For Ca5Sb2(NH)2, the band gap is 1.88 eV.

Consider ThNF, which has a band gap of 3.0 eV.

Ca3PbN is a metallic conductor, and has no band gap.

For Li3AlN2, Eg = 4.4 eV.

Consider Mn0.55Zn0.45GeN2, which has a band gap of 2.6 eV.

The band gap of Na2FeH4C5(N2O)3 is 2.45 eV.